Experimental results

[experimental] SrTi0.875Nb0.125O3 (Pm-3m, cubic perovskite, 300 K): unit cell = a = 3.92 Å
[experimental] K3NaS2O8 (P-3m1): unit cell = a = 5.68 Å, c = 7.31 Å, 14.6 Å³ per atom
[experimental] NaCr3O8 (C2/m, powder): unit cell = a = 8.5 Å, b = 5.48 Å, c = 6.8 Å
[experimental] Zr0.504Ti0.496 (P6/mmm): unit cell = a = 4.84 Å, c = 2.99 Å
[experimental] Zn0.840Mg0.160O (P63mc): unit cell = a = 3.25 Å, c = 5.19 Å
[experimental] Cs(SbS2)2 (P-1): unit cell = c = 9.58 Å
[experimental] CuAl0.75Ga0.25O2 (R-3m): unit cell = a = 2.89 Å, c = 16.97 Å
[experimental] K2ZnS2O8 (P21/c, 293 K): unit cell = 14.6 Å³ per atom